Forbidden gap
- Cd(LuS2)2: 2.5 eV
- LuRhO3: 2.2 eV
- Al2Lu: 0 eV
- lutetium: 0 eV